For ZrNi₂Al, the band gap is zero.

The accepted value for the band gap of Ca₃Al₂Ge₃O₁₂ is around 6.0 eV.

Al0.2Ga0.8Sb ($E_g$ = 0.94 eV) is a semiconductor.

For Ti₂AlC, the band gap is zero.

The accepted value for the band gap of FeGa2.466Al0.534 is 0.35 eV.

For AlSnBO₄, the band gap is 3.73 eV.